| Compound | Bandgap (eV) |
|---|---|
| Li₃VO₄ | 3.87 |
| V₃N | 0 |